## MoN (P63mc, powder): Zero-pressure isothermal bulk modulus B0 = -V dP/dV of hexagonal δ-MoN (approximate), from the shrinking of the cell volume under compression in helium, in experiments reaching up to 60 GPa
Lab-measured results
value: 335 GPa

## Bi2Te3 (R-3m, powder, 295 K): Pressure at which the R-3m phase of Bi2Te3 reappears from the monoclinic high-pressure phases on decompression from 30 GPa in helium at room temperature (on compression R-3m goes to C2/m at 8 GPa)
Lab-measured results
value: 2 GPa

## In2Au (Fm-3m): Pressure near which the measured pressure-volume curve of fluorite AuIn2 shows an anomaly, with no change of crystal structure (assigned to an electronic topological transition)
Lab-measured results
value: 2.7 GPa

## SiO2 (C2/c, coesite-I to coesite-II): coesite-I (C2/c) to coesite-II (P21/c), lower bound on compression
Lab-measured results
value: 20 GPa

## Mn2GeO4 (Pnma, powder, olivine to monoclinic beta phase, 300 K): onset of olivine (Pnma) to monoclinic beta (I2/m) transition
Lab-measured results
value: 7.35 GPa

## Fe2N (Pbcn, powder, orthorhombic, 300 K): onset of isostructural transition, discontinuity in c/a and b/a
Lab-measured results
value: 10 GPa

## BaRuO3 (Pm-3m, powder): Applied pressure at which the ferromagnetic order of cubic BaRuO3 is found to be fully suppressed (the highest pressure measured, so an upper bound on the critical pressure)
Lab-measured results
value: 8 GPa

## Zr (P63/mmc): Hydrostatic pressure at which annealed hcp (alpha) Zr begins to transform to the omega phase on compression (about 5.9 GPa; the transformation is complete at about 10.9 GPa)
Lab-measured results
value: 5.9 GPa

## MgNi3C (Pm-3m): Resistance of the cubic cell volume to compression: experimental zero-pressure bulk modulus B0 = -V dP/dV from the equation of state (B' = 2.9) measured up to 30 GPa; positive means the cell shrinks under pressure
Lab-measured results
value: 184 GPa

## Rh (Fm-3m): Pressure parameter P0 (+/-0.7 GPa) of the Simon-Glatzel fit Tm = 2253 K x (1 + P/P0)^(1/5) to the melting curve of fcc Rh measured up to about 10 GPa; the melting point rises with pressure, and the fit implies about 62 K/GPa initially
Lab-measured results
value: 7.22 GPa

## BiTeBr (P3m1, ambient-pressure layered phase, BiTeI type): onset of gradual structural change, finishing at 12 GPa
Lab-measured results
value: 7 GPa

## CaSnSiO5 (C2/c, monoclinic C2/c to triclinic): monoclinic to triclinic transition
Lab-measured results
value: 4.95 GPa

## ReB2 (P63/mmc): Resistance of the cell volume to hydrostatic pressure, -V dP/dV at zero pressure (bulk modulus), from an equation of state with pressure derivative 4.3 fitted to the hydrostatic component of compression extracted from radial diffraction up to 74 GPa
Lab-measured results
value: 366 GPa

## PbF2 (Pnma): Pressure at which cubic fluorite PbF2 transforms to the orthorhombic Pnma (cotunnite) phase on compression; Pnma is the high-pressure side and is retained on release
Lab-measured results
value: 0.4 GPa

## SnTe (Fm-3m, 295 K): Approximate pressure at which SnTe, rocksalt at ambient pressure, transforms to the CsCl-type (Pm-3m) phase on compression at room temperature, seen as a loss of Raman modes; it is reached from intermediate orthorhombic Pnma phases that form at about 5.8 GPa, not directly from rocksalt
Lab-measured results
value: 18.3 GPa

## Ca2N (R-3m, powder, 295 K): Approximate pressure at which layered R-3m Ca2N transforms reversibly on compression at room temperature to Ca2N-II, probably a distorted anti-Th3P4 structure
Lab-measured results
value: 12 GPa